Magnesium silver antimonide ($E_g$ = 0.16 eV) is a narrow-gap material.

Consider calcium pyroantimonate (Ca2Sb2O7), which has a band gap of 4.02 eV.

Another example is chromium antimony triselenide (CrSbSe3), with a band gap of 0.7 eV.

The band gap of Nb3Sb is 0 eV, as it is metallic.